compound & method & melting point [K] \\
\hline
DyCl3 (C2/m) & experiment & 927 \\
CsCl (Fm-3m) & experiment & 918 \\
C26H18Se2 (P-1) & experiment & 400 \\
CrF2 (P21/c) & experiment & 1170 \\
CaAg (Cmcm) & experiment & 938 \\
Ni5Ge3 (P63/mmc) & experiment & 1460 \\
C4F12P2 (P-1) & experiment & 191 \\
Zr2Co (I4/mcm) & experiment & 1320 \\
BaMoO4 (I41/a) & experiment & 1720 \\
AlCe3 (Pm-3m) & experiment & 928 \\
ZnF2 (P42/mnm) & experiment & 1220 \\
BaI2 (Pnma) & experiment & 984 \\
Na2CO3 (P63/mmc) & experiment & 1130 \\
Rb3CeCl6 (Fm-3m) & experiment & 1020 \\
C7H8N2O2 (Cc, powder) & experiment & 406 \\
C2H6Zn (P42/mnm) & experiment & 231 \\